Table 9. Band gap of some solids
Material	Eg (eV)
Ta3Be2	0
Rb6Ta4S25	2.35